Laboratory data

Experiments find that SrGaSi (P6/mmm) has a unit cell of a = 4.188 Å.
Experiments find that BaRuO3 (Pm-3m, powder) has a unit cell of a = 4.006 Å.